| Compound | E_g (eV) |
|---|---|
| silver aluminium oxide (AgAlO₂) | 2.95 |
| Sr₂CdGe₂OS₆ | 3.13 |
| RbNdTa₂O₇ | 4.54 |
| Si₆O₃H₆ | 2.6 |
| cadmium metasilicate (CdSiO₃) | 5.1 |
| Rb₂HC₃N₃O₃ | 4.96 |